Table 7. Band gap of some solids
Material	Eg (eV)
Zn0.95Mg0.05O	3.26
magnesium metagermanate	5.68
Ba2Mg(BO2)6	6.97
AgMg	0